Li0.02Mg0.99Zr0.99N2
Band gap: 2.0 eV

Li₃N
Band gap: 2.2 eV

Li₂ZnSnS₄
Band gap: 2.87 eV

Li₄CdGe₂S₇
Band gap: 3.6 eV